Experimental results

formula	melting point (measured) [K]
PtF5 (P21/c)	353